Laboratory data

In the laboratory, Ti0.613Cr0.234Pt3.153 (Pm-3m) shows a unit cell of a = 3.911 Å. According to lab measurements, Sr2Mn3Bi2O2 (I4/mmm) has a unit cell of a = 4.28 Å. According to lab measurements, Cs2Te5 (Cmcm) has a unit cell of a = 9.373 Å, b = 12.288 Å, c = 10.14 Å. In the laboratory, Ba0.6K0.4Fe2As2 (I4/mmm, tetragonal ThCr2Si2-type, 15 K) shows a unit cell of a = 3.901 Å, c = 13.248 Å. According to lab measurements, Hf6NiSb2 (P-62m, polycrystal) has a unit cell of a = 7.64 Å, c = 3.641 Å. In the laboratory, NaCl (Fm-3m) shows a unit cell of a = 5.62 Å, 22.19 Å³ per atom. According to lab measurements, Zr2NiP (P21/m) has a unit cell of a = 5.264 Å, b = 3.676 Å, c = 7.293 Å. In the laboratory, H10C5N2O2 (P212121) shows a unit cell of a = 6.417 Å, b = 6.892 Å, c = 15.629 Å, 9.09 Å³ per atom. According to lab measurements, Ba6Eu(ClF6)2 (P-6) has a unit cell of a = 10.593 Å, c = 4.164 Å. In the laboratory, SrGaAu (Imma) shows a unit cell of a = 4.656 Å, b = 7.718 Å, c = 7.926 Å. According to lab measurements, ZrBr3 (P63/mcm, powder) has a unit cell of a = 6.747 Å, c = 6.314 Å. In the laboratory, Cr0.5Fe0.5Ga (R-3m, 300 K) shows a unit cell of a = 12.544 Å, c = 7.853 Å. In the laboratory, K0.8Na0.2MgF3 (Pm-3m, 293 K) shows a unit cell of a = 3.974 Å. In the laboratory, AgInS2 (I-42d) shows a unit cell of a = 5.879 Å, c = 11.204 Å. In the laboratory, C5H8Cl8Nb2O5 (P21/c, 173 K) shows a unit cell of a = 8.894 Å, b = 15.213 Å, c = 13.651 Å. In the laboratory, Nd2PtGe3 (P6/mmm) shows a unit cell of a = 4.246 Å, c = 4.193 Å.